Tb2Al3Si2
Band-gap energy: 0 eV

SrTb2S4
Band-gap energy: 2.88 eV

TbO2
Band-gap energy: 2.0 eV

Tb2O3
Band-gap energy: 3.8 eV

TbTaO4
Band-gap energy: 4.0 eV

PbTb2Te4
Band-gap energy: 0.49 eV

ThTc2
Band-gap energy: 0 eV

ScTc2
Band-gap energy: 0 eV

Tc3Mo
Band-gap energy: 0 eV

Tc
Band-gap energy: 0 eV